zirconium tungstate (ZrW2O8)
Energy gap: 4.0 eV

zirconium pentatelluride (ZrTe5)
Energy gap: 0.07 eV

ZrIrSb
Energy gap: 1.9 eV

zirconium(III) nitride
Energy gap: 0 eV

KZrCuSe3
Energy gap: 0.9 eV

OV3Zr3
Energy gap: 0 eV

zirconium disilicide (ZrSi2)
Energy gap: 0 eV

Li2ZrTeO6
Energy gap: 4.06 eV

zirconium monosulfide
Energy gap: 0 eV

CsZr0.5W1.5O6
Energy gap: 3.5 eV